Bandgap
- Cu₃PS₃Se: 2.06 eV
- CeTmS₃: 1.3 eV
- Pb₄SCl₆: 2.5 eV
- Co₃Sn₂S₂: 0 eV
- CuSm₃GeS₇: 2.29 eV
- Ce₄Si₃S₁₂: 2.38 eV
- Ba₃GeS₅: 3.0 eV
- CrSbS₃: 0.9 eV
- PbS: 0.41 eV
- PbS0.5Se0.5: 0.33 eV